Energy gap
- BiOBr0.375I0.625: 1.76 eV
- Rb2SnBr5.5I0.5: 2.29 eV